Laboratory data

CuAgS (Cmcm) | measured | unit cell a = 4.06 Å, b = 6.66 Å, c = 7.99 Å, 18.00 Å³ per atom
CoBiPO5 (P21/c, 293 K) | measured | unit cell 12.71 Å³ per atom
Zr0.987Hf0.013SSe (P-3m1) | measured | unit cell c = 6.046 Å
Rb4SnO4 (P-1, 293 K) | measured | unit cell 22.45 Å³ per atom
NdN (Fm-3m, powder) | measured | unit cell a = 5.132 Å
Al2SnB2O6F2 (I41/amd, 296 K) | measured | unit cell a = 11.828 Å, c = 10.242 Å, 13.78 Å³ per atom
LaHg (Pm-3m) | measured | unit cell a = 3.864 Å, 28.85 Å³ per atom
ScF3 (Pm-3m, 295 K) | measured | unit cell a = 4.014 Å
LiCl (Fm-3m) | measured | unit cell a = 5.143 Å
Ti2Cu3 (I4/mmm) | measured | unit cell a = 3.13 Å, c = 13.95 Å
GeSb2Te4 (R-3m) | measured | unit cell a = 4.21 Å
Cs3CoBr5 (I4/mcm, 4.2 K) | measured | unit cell a = 9.46 Å, c = 15.04 Å
HoSiIr (Pnma) | measured | unit cell a = 6.771 Å, b = 4.174 Å, c = 7.451 Å, 17.55 Å³ per atom
NdTl(MoO4)2 (P4/nnc, 295 K) | measured | unit cell a = 6.3 Å, c = 9.519 Å
KAlSi2C6O5 (P21/c) | measured | unit cell 15.70 Å³ per atom
C10H3Br2Cl2IN2 (P1, 110 K) | measured | unit cell 16.71 Å³ per atom
Co3BO5 (Pbam) | measured | unit cell a = 9.275 Å, b = 12.146 Å, c = 3.026 Å, 9.47 Å³ per atom
C12H4Cl4S4 (P21/c, 123.1 K) | measured | unit cell a = 4.289 Å, b = 13.968 Å, c = 11.991 Å
CuP2H4O4 (P21/c, 100 K) | measured | unit cell 10.71 Å³ per atom
La0.65Ce0.05Sr0.3Mn0.85Cu0.15O3 (R-3c, ceramic, rhombohedral perovskite, hexagonal setting, 300 K) | measured | unit cell a = 5.495 Å, c = 13.333 Å
NbSe1.8S0.2 (P63/mmc) | measured | unit cell a = 3.433 Å, c = 12.506 Å
GdCo5 (P6/mmm) | measured | unit cell a = 4.975 Å, c = 3.974 Å
Mg0.5Fe0.5Sb2O4 (P42/mbc, powder, schafarzikite type, tetragonal) | measured | unit cell a = 8.542 Å, c = 5.93 Å
CoNiSi (Pnma, powder) | measured | unit cell a = 4.964 Å